Zr₅Sn₃ is metallic, so its bandgap is 0 eV. Zr2.86N3.52O0.48 is characterized by a bandgap of approximately 1.75 eV. For Ge₂Zr, the bandgap is zero. ZrS₃ exhibits a bandgap of 2.1 eV. The bandgap of ZrB is 0 eV, as it is metallic. ZrAl₂ is a metal, with no bandgap. BaHf0.365Zr0.635S3 is a semiconductor whose bandgap is 1.89 eV. ZrAs is a metallic conductor, and has no bandgap. The accepted value for the bandgap of Zr₃N₄ (I-43d) is 1.6 eV. BaHf0.64Zr0.36S3 possesses a bandgap of 1.96 eV.